Table 8. Band gap of some solids
Material	E_g (eV)
Nb3B2	0
ThPd2B2C	0
YMoB4	0.28
Ba2As1.25Bi0.75Se5	1.37
BaHgGeSe4	2.49
Ba2SnSe3F2	2.49